compound & method & heat of fusion [kJ/mol] \\
\hline
Ca (Im-3m) & experiment & 8.54 \\
ThCl4 (I41/amd, give or take 1, at 1,042 K) & experiment & 61.5 \\
AlSb (F-43m, at 1,327 K, by drop calorimetry) & experiment & 82.48 \\
Sn (I41/amd) & experiment & 7.03 \\
KBO2 (R-3c, give or take 1, at 1,220 K, by effusion mass spectrometry) & experiment & 32 \\